C6H6 (Pbca, 250 K): Normal stress along b per unit strain along c, other strains held at zero (stiffness c23; tension positive), at 250 K. With c12 and c22 it sets the small-strain response of the b axis to biaxial strain e in the (010) plane: db/b = -e(c12+c23)/c22 | lab-measured | value 3.9 1e10 dyn/cm2
C6H6 (Pbca, 250 K): Normal stress along b per unit strain along b, other strains held at zero (stiffness c22; tension positive), at 250 K. With c12 and c23 it sets the small-strain response of the b axis to biaxial strain e in the (010) plane: db/b = -e(c12+c23)/c22 | lab-measured | value 6.56 1e10 dyn/cm2